The band gap is 1.6 eV for dineodymium triselenide, 2.2 eV for Al0.66In1.34Se3, 0.33 eV for Bi2Te2.1Se0.9 and 0.9 eV for ruthenium diselenide (RuSe₂).